compound	value (lab-measured) [Mn fraction x of the Ru sites]
BaRuO3 (P63/mmc, 6-layer polytype, polycrystal): Fraction x of Ru replaced by Mn at which 6H BaRu1-xMnxO3 turns from a metal (smaller x) into a semiconductor, as seen in electrical resistivity	0.3